{"formula": "AsH8C2NO4 (P21/c, 293 K)", "source": "experimental", "unit cell": "8.99 Å³ per atom"}
{"formula": "Cd2B2O5 (P-1, 293 K)", "source": "experimental", "unit cell": "11.68 Å³ per atom"}